For UIrSi₃, the band gap is zero.

What is the band gap of UAsSe? It has none, as it is a metal.

Thulium sesquioxide (Tm₂O₃) is characterized by a band gap of 5.4 eV.

The valence and conduction bands of TmNiSb are separated by 0.26 eV.